In4Te3 (Pnnm) | experimental | unit cell b = 15.619 Å
CrB4 (Pnnm) | experimental | unit cell a = 4.747 Å, b = 5.48 Å, c = 2.868 Å
ErNi4As2 (P42/mnm) | experimental | unit cell a = 7.216 Å, c = 3.757 Å, 13.98 Å³ per atom
AsS (P21/c, 293 K) | experimental | unit cell 24.90 Å³ per atom
Hf2.055Ni2Sn0.945 (P42/mnm) | experimental | unit cell a = 7.06 Å, c = 6.755 Å
NdOs4Sb12 (Im-3) | experimental | unit cell a = 9.299 Å
U2P2H2CO14 (P21/c, 193 K) | experimental | unit cell 15.18 Å³ per atom
FePO4 (P3121, powder) | experimental | unit cell a = 5.038 Å, c = 11.25 Å
MnO2 (P42/mnm) | experimental | unit cell a = 4.404 Å, c = 2.877 Å, 9.30 Å³ per atom
C (Fd-3m, 313 K) | experimental | unit cell a = 3.567 Å, 5.67 Å³ per atom
WS2 (P63/mmc, monolayer, single layer, 300 K) | experimental | unit cell a = 3.16 Å
Ba0.8Ca0.2TiO3 (P4mm) | experimental | unit cell a = 3.964 Å, c = 4.008 Å
LiLa(WO4)2 (I41/a, 298 K) | experimental | unit cell a = 5.335 Å, c = 11.574 Å
La2AlNi9 (P6/mmm) | experimental | unit cell a = 5.04 Å, c = 4.02 Å
SrTiO3 (Pm-3m, powder) | experimental | unit cell a = 3.906 Å
UH13C2Se2NO12 (P-1, 293 K) | experimental | unit cell 10.96 Å³ per atom
C5H9O6NS (P-1, 295 K) | experimental | unit cell 10.08 Å³ per atom
Tb0.6Y0.4RhIn5 (P4/mmm, tetragonal HoCoGa5-type, 50 K) | experimental | unit cell a = 4.583 Å, c = 7.386 Å
Na2AgAs (C2221) | experimental | unit cell a = 8.79 Å, b = 7.36 Å, c = 5.59 Å
C6H6ON2 (P21/c, 90 K) | experimental | unit cell 9.32 Å³ per atom
DyBPd3 (Pm-3m) | experimental | unit cell a = 4.132 Å, 14.11 Å³ per atom
CaH12CO9 (C2/c) | experimental | unit cell 8.26 Å³ per atom
LiP3PbO9 (P-1) | experimental | unit cell 12.63 Å³ per atom
C9H7FO2S (P-1, 293 K) | experimental | unit cell 11.14 Å³ per atom
C7H9N3 (P-1, 294 K) | experimental | unit cell 8.11 Å³ per atom
LiBr (Fm-3m) | experimental | unit cell a = 5.501 Å, 20.81 Å³ per atom
LiBeAs (P4/nmm) | experimental | unit cell a = 3.749 Å, c = 6.219 Å, 14.57 Å³ per atom
KC3ON7H4 (P21, 153 K) | experimental | unit cell 11.08 Å³ per atom
Kr (P63/mmc, film, 26 K) | experimental | unit cell c = 6.53 Å
Ca3Cu2(ClO2)2 (I4/mmm, powder) | experimental | unit cell a = 3.861 Å, c = 21.349 Å
Ca2Nd8(SiO4)6O2 (P63/m, powder, hexagonal oxyapatite, 295 K) | experimental | unit cell a = 9.524 Å, c = 7.022 Å
EuCo1.5Ni0.5P2 (I4/mmm) | experimental | unit cell a = 3.812 Å, c = 11.08 Å